| compound | value [nm per at.% B], experimental |
|---|---|
| C (R-3m, along c): Change of the lattice constant c of graphite (two-layer hexagonal cell, c about 0.671 nm) per atomic percent of substitutional boron (doped minus pure; negative means contraction) | -0.000594 |